Li2NiSn3S8 ($E_g$ = 1.35 eV) is a semiconductor.

The band gap of Li2RuO3 (0.11 eV) is narrower than that of LiBO2 (7.56 eV).

The band gap in LiGaS2 amounts to 4.15 eV.

Li2GeO3 is an insulator. Its band gap is approximately 6.0 eV.

With a band gap of 5.6 eV, LiGaO2 is an insulator.

For Li4SnS4, $E_g$ = 3.54 eV.

LiIO3 ($E_g$ = 4.37 eV) is a wide-gap material.

LiInS2 is a wide-gap material with a band gap of 3.57 eV.

LiZnN is a semiconductor with a band gap of 1.98 eV.